Experimental results

- ZnS (F-43m): Frequency of the extra resonant mode induced by Se between the TO (277 cm-1) and LO (348 cm-1) modes of ZnS, with 2% of the S replaced by Se; it moves to lower frequency with more Se: value (experimental) 325 cm-1
- BaSi2 (Pnma, film): Approximate wavenumber of an extra Raman line in Si-poor BaSi2, just below the 486 cm-1 Ag line, assigned by comparison with calculation to a local vibrational mode of the Si vacancy (room temperature): value (experimental) 480 cm-1